Experimental results

[measured] TbRhO3 (Pnma, 294 K): unit cell = a = 5.745 Å, b = 7.625 Å, c = 5.254 Å, 11.51 Å³ per atom
[measured] Li2SnAu (F-43m): unit cell = a = 6.438 Å, 16.68 Å³ per atom
[measured] Mn0.6Co2.4TeO6 (R-3, 295 K): unit cell = a = 8.66 Å, c = 10.515 Å
[measured] Mn4Si7 (P-4c2): unit cell = a = 5.526 Å, c = 17.516 Å, 12.16 Å³ per atom
[measured] Ba0.4Sr0.6TiO3 (Pm-3m, film): unit cell = a = 3.954 Å
[measured] MoO3 (P21/c, powder): unit cell = a = 7.425 Å
[measured] SiAg8S6 (Pna21): unit cell = a = 15.024 Å, b = 7.428 Å, c = 10.533 Å, 19.59 Å³ per atom
[measured] BiSCl0.893I0.107 (Pnma): unit cell = a = 7.93 Å, b = 4.015 Å, c = 9.914 Å
[measured] CaH4SO6 (C2/c, 300 K): unit cell = 10.33 Å³ per atom
[measured] LiCH3SO3 (C2/m, monoclinic C2/m, 150 K): unit cell = a = 7.818 Å, b = 7.457 Å, c = 6.529 Å
[measured] ScPdGa (Pnma): unit cell = a = 6.281 Å, b = 4.358 Å, c = 7.552 Å
[measured] C11H8ClN3O (P-1, 173 K): unit cell = 10.51 Å³ per atom